[experimental] C14H10 (P21): Pressure slope of the Raman frequency of the intermolecular lattice mode L1 of phenanthrene in the ambient P21 phase, 0 to 2.3 GPa at room temperature (positive: the mode stiffens on compression; no pressure medium): value = 27.7 cm-1/GPa
[experimental] CsCuCl3 (P6522, powder, distorted hexagonal perovskite): 156 cm-1 mode, low-pressure phase: value = 7.6 cm-1/GPa
[experimental] TiO2 (P42/mnm, doped, rutile, 10 K): splitting of the O-D stretch of interstitial D+ between sites 1 and 2 per uniaxial stress along [100]: value = 35 cm-1/GPa
[experimental] YMnO3 (P63cm, powder, hexagonal, 298 K): E1 IR mode near 310 cm-1: value = 2.74 cm-1/GPa
[experimental] HfS2 (P-3m1, 295 K): Linear pressure coefficient of the Raman shoulder assigned to the A2u(LO) mode (321.1 cm-1 at zero pressure) under hydrostatic pressure up to 10 GPa; positive means the mode stiffens: value = 3.58 cm-1/GPa
[experimental] Bi2Se3 (R-3m, rhombohedral tetradymite, 300 K): A1g(1), from ambient pressure: value = 3.2 cm-1/GPa
[experimental] LiNbO3 (R3c, ferroelectric): E(TO8), uniaxial compression along x, Z(YY)Z geometry; positive = hardening under compression: value = 3.03 cm-1/GPa
[experimental] InN (P63mc, film, 295 K): Slope of the E2(high) zone-centre phonon frequency (489 cm-1 at zero pressure) with hydrostatic pressure (positive: stiffens on compression): value = 5.1 cm-1/GPa
[experimental] InN (P63mc, 295 K): Linear hydrostatic pressure coefficient of the E2(high) phonon frequency (489 cm-1 at zero pressure) of wurtzite InN (positive: stiffens under compression): value = 5.1 cm-1/GPa
[experimental] Os (P63/mmc, 300 K): Initial slope of the Raman-active E2g phonon frequency (164.9 cm-1 at zero pressure) with hydrostatic pressure, not biaxial strain, at 300 K; positive means the mode stiffens under compression: value = 0.73 cm-1/GPa
[experimental] C4H10N2O4 (P212121): Change in wavenumber per GPa of hydrostatic pressure of the 3402 cm-1 Raman mode (assigned to symmetric water O-H stretching) of L-asparagine monohydrate (linear fit below 2.1 GPa, a range that spans transitions reported at about 0.1, 0.6 and 1.3 GPa; negative = softening): value = -8 cm-1/GPa
[experimental] GeO2 (P3221, powder): Pressure slope of the frequency of the 261 cm-1 A1 Raman mode of quartz-type GeO2 (positive = stiffens under compression): value = 5.6 cm-1/GPa